Measured properties

Measurements on AlSe4Cl4 (Pca21) yield a unit cell of a = 14.92 Å, b = 10.67 Å, c = 13.22 Å, 29.23 Å³ per atom.
Measurements on PdSe2 (Pbca, powder) yield a unit cell of a = 5.741 Å, b = 5.866 Å, c = 7.691 Å.
Measurements on CaCuP (P63/mmc, powder) yield a unit cell of a = 4.06 Å, c = 7.811 Å.
By experiment, one obtains for CeNiSn (Pnma) a unit cell of a = 7.523 Å, b = 4.592 Å, c = 7.561 Å, 21.77 Å³ per atom.
Measurements on BaLi2Sn (Pmmn) yield a unit cell of a = 4.929 Å, b = 7.203 Å.
By experiment, one obtains for Mn3TeO6 (R-3, 293 K) a unit cell of a = 8.867 Å, c = 10.673 Å, 12.11 Å³ per atom.
By experiment, one obtains for Ca3Al2Si3O12 (Ia-3d, 100 K) a unit cell of a = 11.606 Å, 9.77 Å³ per atom.
Measurements on ZnCo2O4 (Fd-3m, powder) yield a unit cell of a = 8.087 Å.
By experiment, one obtains for YCo3B2 (P6/mmm, polycrystal) a unit cell of a = 5.033 Å, c = 3.037 Å.
By experiment, one obtains for KMnBi (P4/nmm, powder, 295 K) a unit cell of a = 4.747 Å.
Measurements on Fe1.9Ti0.1O3 (R-3c) yield a unit cell of a = 5.037 Å, c = 13.748 Å.
Measurements on Ag2NiGaF7 (Imma, powder) yield a unit cell of a = 7.255 Å, b = 10.28 Å, c = 7.65 Å.
Measurements on K4TeP4H10O20 (C2/c) yield a unit cell of 12.07 Å³ per atom.
Measurements on La0.70Y1.30Ni6.46Mn0.32Al0.23 (P63/mmc, hexagonal Ce2Ni7-type) yield a unit cell of a = 5.033 Å, c = 24.408 Å.
Measurements on LaAgAs2 (P4/nmm, powder) yield a unit cell of a = 4.111 Å, c = 10.63 Å.
By experiment, one obtains for Zn2AsHO5 (Pnnm, powder, 295 K) a unit cell of a = 8.319 Å, b = 8.533 Å, c = 6.055 Å.
Measurements on SbH15C6S (P31c, 150 K) yield a unit cell of a = 9.236 Å, c = 6.337 Å, 10.18 Å³ per atom.
Measurements on C5H4N (P21/c, 100 K) yield a unit cell of 10.67 Å³ per atom.
Measurements on NiBr2 (R-3m) yield a unit cell of a = 3.7 Å, c = 18.28 Å.
By experiment, one obtains for Na3AlF6 (P21/c) a unit cell of 11.72 Å³ per atom.
By experiment, one obtains for Cs2Nb6PbCl18 (R-3, 293 K) a unit cell of a = 9.471 Å, c = 26.236 Å, 25.16 Å³ per atom.
Measurements on ErRhSn (P-62m) yield a unit cell of a = 7.533 Å, c = 3.722 Å.
Measurements on TiPH9C2N2O5 (P21/c, 293 K) yield a unit cell of 8.28 Å³ per atom.
Measurements on Mo0.98Ir1.02 (P63/mmc) yield a unit cell of a = 2.77 Å, c = 4.424 Å.
Measurements on Ti4Co2O (Fd-3m, powder, 295 K) yield a unit cell of a = 11.303 Å.
By experiment, one obtains for SrHF (Fm-3m) a unit cell of a = 5.829 Å.
By experiment, one obtains for BaNi2As2 (I4/mmm) a unit cell of a = 4.112 Å, c = 11.54 Å.
Measurements on BaZnSiO4 (P63, powder) yield a unit cell of a = 9.095 Å, c = 8.725 Å.
By experiment, one obtains for C26H16S2 (P21/c, 173 K) a unit cell of a = 6.792 Å, b = 10.677 Å, c = 12.729 Å.
Measurements on Mn(BW)2 (P4/mbm) yield a unit cell of a = 5.786 Å, c = 3.16 Å.
By experiment, one obtains for SmRu4P12 (Im-3) a unit cell of a = 8.04 Å.
By experiment, one obtains for Cs2GeCl6 (Fm-3m) a unit cell of a = 10.21 Å.